Sr2ZnSn2OS6 is a wide-gap material whose bandgap is about 3.52 eV.

SrRu2As2 has no bandgap: it is a metal.